The energy gap is 1.21 eV for Cu2.05Mn0.98Sn0.99Se4, 1.78 eV for Cu1.95Zn1.00Ge0.37Si0.64Se4, 1.4 eV for CuAgZnSnS4, 4.39 eV for cuprous aluminum chloride, 1.77 eV for Ba3In2Cu2S2O5 and 3.0 eV for BaCuSeF.